LaSbSe2O has a forbidden gap of 1.0 eV.

Zn0.12Mn0.88Ga2Se4 is a semiconductor. Its forbidden gap is 2.65 eV.

The forbidden gap in Ga4SnSe7 amounts to 2.55 eV.

Take the forbidden gap of Zn0.97Cd0.03Se to be 2.66 eV.

Consider Li2ZnSnSe4, which has a forbidden gap of 2.0 eV.

Al2Se3 possesses a forbidden gap of approximately 3.1 eV.